ZnPS3
Band gap: 3.4 eV

Zn2PN3
Band gap: 3.7 eV

FePSe3
Band gap: 1.3 eV

In3As2P
Band gap: 0.7 eV